Measured properties

[measured] AlHO2 (Cmc21, powder, 298 K): Surface enthalpy of boehmite (gamma-AlOOH): the rise in enthalpy above the bulk crystal per unit of surface area as the crystallites get smaller (positive means less stable than bulk). It is an average over all exposed faces, of which (010) is the preferred one; uncertainty 0.12 J/m2: value = 0.52 J/m2
[measured] ZrO2 (P42/nmc, powder): surface enthalpy of aggregated tetragonal ZrO2 nanocrystals, averaged over their faces, per total surface and interface area found from crystallite size: value = 0.9 J/m2
[measured] ZnO (P63mc, nanostructure): Surface energy (the absolute value, not a change) of the anhydrous surface of wurtzite ZnO with 12% of Zn replaced by Co, averaged over nanoparticle faces, +/- 0.30 J/m2; reported as very close to that of undoped ZnO: value = 2.33 J/m2
[measured] GaAs (F-43m, (110) face): Surface energy of the bare GaAs (110) cleavage face of a thick crystal: the energy cost per unit area of one newly made surface, positive meaning that making the surface costs energy: value = 0.86 J/m2
[measured] CeO2 (Fm-3m, nanostructure): Surface enthalpy of CeO2: excess enthalpy over the bulk per unit of free surface area (positive means surface costs energy), ±0.2 J/m2; an average over the faces of nanocrystals, not resolved for (111) or by film thickness: value = 1.2 J/m2
[measured] UO2 (Fm-3m, 1770 K): Surface energy of bulk UO2 at 1770 K (the thick limit; positive is a cost), ±0.2, from the experiments of Nikolopoulos and Schulz (1979). The source tabulates it against the (111) face, but it is not shown to be face-resolved: value = 0.9 J/m2